Bi2ClIO2
Bandgap: 1.86 eV

BiMn2O5
Bandgap: 1.2 eV

Bi(SbTe2)3
Bandgap: 0.17 eV

Bi4B2O9
Bandgap: 3.02 eV

SiBiTe3
Bandgap: 0.25 eV

Na3BiO4
Bandgap: 2.61 eV